Reported measurements

- Th2Fe17C0.6 (R-3m, 5 K): saturation moment per atom (experimental) 1.622 μB
- Y2Fe17 (R-3m, powder, 4.2 K): saturation moment per atom (experimental) 1.768 μB